Yb(MnSb)₂'s gap is about 0.4 eV. YbPd₂Sn has no gap: it is a metal. The accepted value for the gap of Yb₂O₃ is about 4.9 eV. For Ge₂Pd₂Yb, the gap is zero. YbS has a gap of 1.0 eV. Yb₂Ni₁₂As₇ is a metallic conductor, and has no gap.